NaInS1.5Se0.5 possesses a bandgap of approximately 2.89 eV.

How wide is the bandgap in Na4MgGe2Se6? It's 2.53 eV.

NaBa4Ge3S10Cl is characterized by a bandgap of about 3.49 eV.

Na2Cr3As3 is a metal, with no bandgap.

NaSnAsS4's bandgap is 2.17 eV.

NaSbSe2 is a semiconductor. Its bandgap is around 1.3 eV.